CeIn2Ni9 is a metal ($E_g$ = 0 eV).

NaIn5S8 is characterized by a band gap of 2.4 eV.

In2Te3 possesses a band gap of approximately 1.0 eV.

Take the band gap of InN to be 0.7 eV.